Copper antimony diselenide (CuSbSe2) has a band gap of 1.1 eV.

Zinc monoantimonide is characterized by a band gap of 0.56 eV.

Cu3SbSe3 has a band gap of 0.95 eV.

The band gap of Rb7Sb3Cl16 is approximately 3.27 eV.